AgInGeSe4
Band gap: 1.58 eV

InGaZnO4
Band gap: 3.5 eV

InTl
Band gap: 0 eV

Al1.04In0.96P2
Band gap: 2.3 eV

Ba3In2Cu2Se2O5
Band gap: 1.32 eV

LiIn(IO3)4
Band gap: 4.27 eV